Reported measurements

| compound | unit cell, lab-measured |
|---|---|
| SrCl2 (Fm-3m) | a = 6.98 Å, 28.3 Å³ per atom |
| K2HBrO (P21/m) | a = 6.72 Å, b = 4.27 Å, c = 8.44 Å |
| V4Zn5 (I4/mmm) | a = 8.91 Å, c = 3.22 Å, 14.2 Å³ per atom |
| TaAgF6 (P42/mcm) | a = 4.99 Å, c = 9.61 Å, 15.0 Å³ per atom |